Another example is Ca3Mn2O7, with a bandgap of about 1.29 eV.

How wide is the bandgap in EuMn2P2? It's around 0.68 eV.

Mn has a bandgap of 0 eV. It is a metal.

Mn3Ga is metallic, so its bandgap is 0 eV.